Reported measurements

According to lab measurements, KGe (P-43n, 296 K) has a unit cell of a = 12.784 Å, 32.65 Å³ per atom.

According to lab measurements, Tb2Ge2Ru (C2/m) has a unit cell of 20.61 Å³ per atom.

In the laboratory, NaYbS2 (R-3m) shows a unit cell of a = 3.91 Å, c = 20 Å, 22.07 Å³ per atom.

In the laboratory, GdRu4P12 (Im-3, powder) shows a unit cell of a = 8.037 Å.

In the laboratory, Na2Mg(CO3)2 (R-3) shows a unit cell of a = 4.942 Å, c = 16.406 Å.

According to lab measurements, Ta2VC2 (R-3m, powder) has a unit cell of a = 3.045 Å, c = 21.81 Å.

According to lab measurements, LuMn6Ga0.7Ge5.3 (P6/mmm) has a unit cell of a = 5.179 Å, c = 8.136 Å.

According to lab measurements, BaAl2O4 (P6322) has a unit cell of a = 5.209 Å, c = 8.761 Å, 14.71 Å³ per atom.

In the laboratory, K2MnH8S2O12 (C2/c) shows a unit cell of 11.36 Å³ per atom.

According to lab measurements, Ca4As2O (I4/mmm) has a unit cell of c = 15.449 Å.

In the laboratory, C6H5N (P21/c, 90 K) shows a unit cell of 9.87 Å³ per atom.

According to lab measurements, C29H23OP (Cc, 273 K) has a unit cell of a = 15.88 Å, b = 9.954 Å, c = 15.133 Å.

In the laboratory, H6CN2O2 (Ibam) shows a unit cell of a = 9.158 Å, b = 10.143 Å, c = 7.449 Å, 7.86 Å³ per atom.

According to lab measurements, KFe2S3 (Cmcm) has a unit cell of a = 9.049 Å, b = 11.019 Å, c = 5.431 Å, 22.56 Å³ per atom.

In the laboratory, CeAl10Ru2 (Cmcm, 293 K) shows a unit cell of a = 9.127 Å, b = 10.282 Å, c = 9.19 Å, 16.59 Å³ per atom.

According to lab measurements, Ho6FeBi2 (P-62m) has a unit cell of a = 8.213 Å, c = 4.16 Å, 27.00 Å³ per atom.

According to lab measurements, CuFe2Ge2 (Pmma, powder, orthorhombic, 300 K) has a unit cell of a = 4.98 Å, b = 3.97 Å, c = 6.795 Å.

In the laboratory, LiCo0.95Rh0.05O2 (R-3m) shows a unit cell of a = 2.818 Å, c = 14.07 Å.

In the laboratory, YIO (P4/nmm) shows a unit cell of c = 9.2 Å.

In the laboratory, Cl (Cmce, 160 K) shows a unit cell of a = 6.293 Å, b = 4.536 Å, c = 8.162 Å, 29.12 Å³ per atom.

In the laboratory, BW (I41/amd) shows a unit cell of a = 3.115 Å, c = 16.93 Å, 10.27 Å³ per atom.

In the laboratory, CdCo3N (Pm-3m) shows a unit cell of a = 3.842 Å, 11.34 Å³ per atom.

In the laboratory, LuFe2Si2 (I4/mmm, powder) shows a unit cell of a = 3.875 Å, c = 9.869 Å.

According to lab measurements, AgGaGe2S2Se4 (Fdd2, orthorhombic Fdd2) has a unit cell of a = 12.275 Å, b = 23.541 Å, c = 7.054 Å.

In the laboratory, CaGaSiH (P3m1) shows a unit cell of a = 4.091 Å, c = 4.763 Å, 17.26 Å³ per atom.

In the laboratory, CsO2 (I4/mmm, powder, 290 K) shows a unit cell of a = 4.459 Å, c = 7.332 Å.

In the laboratory, Nb2Fe3Ga (P63/mmc) shows a unit cell of c = 7.993 Å.

According to lab measurements, CoIn2 (C2/c, 100 K) has a unit cell of a = 9.367 Å, b = 5.264 Å, c = 10.034 Å.

In the laboratory, ScPtSb (F-43m, powder) shows a unit cell of a = 6.312 Å.

In the laboratory, C6BrF4 (P21/c, 291 K) shows a unit cell of 14.81 Å³ per atom.

According to lab measurements, BaFe1.84Co0.16As2 (I4/mmm, doped, tetragonal, 300 K) has a unit cell of a = 3.96 Å, c = 12.979 Å.

In the laboratory, ReSe4Cl6 (Pccn) shows a unit cell of a = 10.572 Å, b = 10.915 Å, c = 10.15 Å, 26.62 Å³ per atom.